| composition | unit cell, measured |
|---|---|
| C10H7Br5O2 (Cc, 90 K) | 14.3 Å³ per atom |
| C6H4ClN3 (P-1, 100 K) | a = 6.38 Å, b = 7.08 Å, c = 7.99 Å |
| FeSe (P4/nmm) | a = 3.77 Å, c = 5.52 Å, 19.6 Å³ per atom |
| SmBr3 (Cmcm) | a = 4.04 Å, b = 12.63 Å, c = 9.07 Å |
| Bi2Pt3S2 (I213) | a = 8.41 Å, 21.3 Å³ per atom |
| HfCr2 (P63/mmc, polycrystal) | a = 5.06 Å, c = 8.21 Å |
| H2PbCSO3F (C2/c, 100 K) | 12.0 Å³ per atom |
| Cl (Cmce, 160 K) | a = 6.29 Å, b = 4.54 Å, c = 8.16 Å, 29.1 Å³ per atom |
| LiGaSi2O6 (C2/c) | 10.1 Å³ per atom |
| Fe2SiO4 (Pnma, 77 K) | a = 10.45 Å, b = 6.08 Å, c = 4.81 Å, 10.9 Å³ per atom |
| C8H15IN2O (P21/c, 293 K) | 10.2 Å³ per atom |
| C10H8I2N2Zn (C2/c, 100 K) | 14.0 Å³ per atom |
| BaCoP2O7 (P-1) | a = 5.32 Å |
| MgCrFeO4 (Fd-3m) | a = 8.35 Å |
| Sm11Ni4In9 (Cmmm, polycrystal) | a = 14.6 Å |
| Nb2AuC (P63/mmc, powder) | a = 3.17 Å, c = 14.06 Å |
| Mn(SbO2)2 (P42/mbc, powder, 300 K) | a = 8.71 Å, c = 6 Å |
| LiAg (Pm-3m) | a = 3.17 Å |
| Ni3Te2 (P21/m) | a = 7.54 Å, b = 3.79 Å, c = 6.09 Å |
| U4Fe5Si3 (P63/mmc) | a = 5.14 Å, c = 7.76 Å |
| La2FeCoO6 (R-3c) | a = 5.49 Å, c = 13.23 Å |
| K2GaP2 (P21/c) | 29.2 Å³ per atom |
| Tb2BiO2 (I4/mmm, powder) | a = 3.9 Å, c = 13.33 Å |
| NaP2H5CO6 (P21/c, 293 K) | 10.5 Å³ per atom |